When SnPS3 (P21/c) is measured, the melting point is 1051 K.
When NaF (Fm-3m) is measured, the melting point is 1268 K.
Researchers measured La (Im-3m, polycrystal) and found that its melting point is 1193 K.
Researchers measured ScB2 (P6/mmm) and found that its melting point is 2523 K.
Researchers measured CsCl (Fm-3m) and found that its melting point is 919.1 K.